neodymium ditelluride (NdTe2)
Forbidden gap: 0.48 eV

Ag2GeTe3
Forbidden gap: 0.25 eV

potassium hexaiodotellurate(IV)
Forbidden gap: 1.38 eV

PbBi4Te7
Forbidden gap: 0.2 eV